composition, source, value [% per 10% of Ir replaced]
"IrO2 (P42/mnm, film): Approximate decrease of the rutile cell volume for every 10% of Ir replaced by Co, nearly linear up to about 60% Co (positive means contraction)", measured, 1.3